Gap
- Ba2ZrTiO6: 3.3 eV
- Pb2TiOF(SeO3)2Cl: 3.34 eV
- NiTi: 0 eV
- TiB2: 0 eV